Experimental results

compound & method & unit cell \\
\hline
NbNi2Sn (Fm-3m) & experiment & a = 6.18 Å, 14.7 Å³ per atom \\
NiCoMnGa (F-43m, powder) & experiment & a = 5.8 Å \\
K2Ti6O13 (C2/m) & experiment & 12.7 Å³ per atom \\
KC2N3 (P21/c) & experiment & 17.4 Å³ per atom \\
In0.86Pd3.028Cu0.112 (I4/mmm) & experiment & a = 4.12 Å, c = 7.26 Å \\
Nd3FeGaSe7 (P63, powder) & experiment & a = 10.22 Å \\
Fe0.98Te0.7Se0.3 (P4/nmm) & experiment & c = 6.13 Å \\
NiH16C2N10O2 (P21/c, 293 K) & experiment & 7.6 Å³ per atom \\
Sm1.5Bi0.5Ir2O7 (Fd-3m) & experiment & a = 10.31 Å \\
GaAsO4 (P3121) & experiment & a = 5 Å, c = 11.39 Å \\
Ru (P63/mmc, powder) & experiment & a = 2.71 Å, c = 4.28 Å \\
H6C3O (P212121, 155 K) & experiment & a = 4.57 Å, b = 7.31 Å, c = 13.16 Å, 11.0 Å³ per atom \\
CoCO3 (R-3c, powder, calcite structure, 300 K) & experiment & a = 4.66 Å, c = 14.98 Å \\
NbSiRh (Pnma) & experiment & a = 6.38 Å, b = 3.74 Å, c = 7.28 Å, 14.5 Å³ per atom \\
Fe6Co7Ni7 (Fm-3m) & experiment & a = 3.58 Å \\
Na4Ce2C5O15 (P21) & experiment & 11.7 Å³ per atom \\